Ge0.8Si0.2 possesses a band gap of 0.86 eV. What is the band gap of EuIr₂Si₂? It has none, as it is a metal. For Ir₃Si₅, $E_g$ = 1.2 eV. Consider Eu₂SiO₄, which has a band gap of about 2.5 eV.